For Ni2Si, the gap is zero.

It takes approximately 0.1 eV to lift an electron across the gap of U3Bi4Ni3.

With a gap of 1.75 eV, NiOOH is a semiconductor.

The gap of Sr2Ni0.8Zn0.2TeO6 is 3.76 eV.

Li2NiSn3S8 exhibits a gap of around 1.35 eV.

Consider Rb1.56Ni0.78Ti7.22O16, which has a gap of 2.45 eV.

Consider La2MnNiO6, which has a gap of 1.4 eV.

UNi2 has a gap of 0 eV. It is a metal.

For Cu0.75Ni0.25, the gap is zero.

ThNi2Al3 has a gap of 0 eV. It is a metal.